The energy gap is 0 eV for PrRu₄As₁₂, 0 eV for Na₂Cr₃As₃, 0.5 eV for PtAs₂, 0 eV for LaIrAs, 0.36 eV for InAs, 2.08 eV for AsI₃, 1.68 eV for Tl₂Sn(AsS₃)₂, 3.47 eV for B₁₂As₂, 0.7 eV for InAs0.66P0.34 and 0.2 eV for As0.19P0.81.